Measured properties

| composition | highest zone-centre phonon [cm⁻¹], measured |
|---|---|
| Mg(OH)2 (P-3m1, layered 1T brucite type) | 3650 |
| TaP (I41md, non-centrosymmetric body-centred tetragonal (NbAs type), 300 K) | 410.9 |
| Pr2Ir2O7 (Fd-3m, pyrochlore) | 612 |
| Cs3V2I9 (P63/mmc, powder) | 228 |